Laboratory data

composition, source, value [x in Ba2-xSrxNiWO6 (Sr atoms per formula unit)]
"Ba2NiWO6 (Fm-3m): Lower bound on the Sr content x in Ba2-xSrxNiWO6 at which the cubic Fm-3m structure gives way to tetragonal I4/m as Sr replaces Ba, without heating: the change lies between x = 1.2 and 1.4 (60% to 70% of the Ba replaced), and compositions with x from 1.4 to 2 are tetragonal and turn cubic when heated", experimental, 1.2